Sr0.98Ba0.02SnO3 is a wide-gap material with a band gap of around 3.97 eV. BaSrInO3F is characterized by a band gap of around 4.08 eV.